With a band gap of 1.57 eV, Tl₂Hg₃Se₄ is a semiconductor. TlInGe₂Se₆ possesses a band gap of 2.38 eV.